The band gap is 0 eV for Pb2Pd, 2.07 eV for RbPbPSe4, 1.4 eV for Pb7Sb8S19 and 3.4 eV for PbHfO3.